YbFe₄P₁₂ has a band gap of 0 eV. It is a metal.

Cs₆Sn₂Se₄(PSe₅)₂ has a wider band gap (2.09 eV) than RbPAuSe₃ (1.95 eV).

Palladium diphosphide is a semiconductor whose band gap is approximately 0.65 eV.